composition & method & Vickers hardness [GPa] \\
\hline
Ir (Fm-3m) & experiment & 2.02 \\
LiF (Fm-3m) & experiment & 1 \\
CoAl2O4 (Fd-3m, polycrystal, 93% dense, load 10 N) & experiment & 15.9 \\
Tb3Ga5O12 (Ia-3d) & experiment & 15.7 \\
Nb0.921Mo0.079 (Im-3m, load 9.81 N, 300 K) & experiment & 1.68 \\
HfN (Fm-3m) & experiment & 16.3 \\
Pt0.076Mo0.924 (Im-3m, load 9.81 N, 300 K) & experiment & 8.38 \\
ReB2 (P63/mmc) & experiment & 30.1 \\
BiAsO4 (P21/c, polycrystal, load 0.245 N) & experiment & 5.03 \\
HfB2 (P6/mmm, polycrystal, 97.2% dense, load 3 N) & experiment & 17.38 \\
Y2O3 (Ia-3, polycrystal, 99.99% dense, load 9.81 N) & experiment & 7.1 \\
Al2O3 (R-3c) & experiment & 20 \\
AlBMo (Cmcm, polycrystal) & experiment & 10.6 \\
ZrO2 (P21/c, polycrystal, 100% dense) & experiment & 11.1 \\
FeS2 (Pa-3, load 0.98 N) & experiment & 14.8 \\
FePd (P4/mmm, polycrystal, load 2.94 N) & experiment & 2.94 \\
CoFeCrGe (F-43m, polycrystal, load 1.96 N) & experiment & 6.71 \\
Ti1.98Nb1.02 (Im-3m, load 1.96 N) & experiment & 1.91 \\
Co1.25Cr0.75FeGe (Fm-3m, load 1.96 N, 295 K) & experiment & 6.59 \\
HfC (Fm-3m) & experiment & 19 \\
W0.824Mo0.176 (Im-3m, load 9.81 N, 300 K) & experiment & 3.36 \\
Ga2O3 (C2/m, (-201) face) & experiment & 12.5 \\
MnWO4 (P2/c, (010) face, load 0.98 N) & experiment & 3.01 \\
Si3N4 (Fd-3m) & experiment & 35 \\